Measured properties

- YbAgO2 (R-3m, powder): unit cell (measured) a = 3.44 Å, c = 18.587 Å